P3Pd7 has an energy gap of 0 eV. It is a metal.

How wide is the energy gap in As0.72P0.28? It's 0.17 eV.

The conduction band of SrP2 lies 1.3 eV above its valence band.

For Li6PS5Cl, the energy gap is approximately 3.88 eV.